| Compound | $E_g$ (eV) |
|---|---|
| La₇Ni₃ | 0 |
| BaLa₂ZnO₅ | 4.7 |
| LaPt₃Si | 0 |
| CsLaGeS₄ | 3.6 |
| LaSe | 0 |
| La5Cu6.33O4S7 | 2.0 |
| LaRhSn | 0 |
| LaCo₂P₂ | 0 |
| LaTiO₃ | 0.2 |
| La3Ga5.5Nb0.5O14 | 3.95 |